Cu2BaSnSe3S
Band gap: 1.55 eV

tetraindium triselenide
Band gap: 0.65 eV

Ag2CdSiS4
Band gap: 2.56 eV

dizirconium silicide (Zr2Si)
Band gap: 0 eV

Na2In2SiS6
Band gap: 3.27 eV

beryllium aluminum silicate (Be3Al2Si6O18)
Band gap: 8.9 eV

BaSiN2
Band gap: 4.1 eV

zirconium silicate
Band gap: 6.5 eV

copper zinc silicon selenide
Band gap: 2.2 eV

Nb3Si
Band gap: 0 eV